For Rb2Gd4Cu4S9, the forbidden gap is approximately 1.94 eV. For Ba2FeBiS5, the forbidden gap is around 1.28 eV. For Nd2SO2, the forbidden gap is about 4.28 eV. What is the forbidden gap of InS? It is 1.9 eV. MnS2 is characterized by a forbidden gap of 2.0 eV. E_g(LaSF) = 2.8 eV. E_g(Pb2.8SBr1.8I1.9) = 2.29 eV. The forbidden gap of TaCuS3 (1.24 eV) is narrower than that of Zn3GaInS6 (3.26 eV). SrGa2S4 exhibits a forbidden gap of 4.4 eV.